Table 9. Band gap of some solids
Material	E_g (eV)
RbCdCO3F	5.35
Zr2SC	0
yttrium hypocarbide	0
U2PtC2	0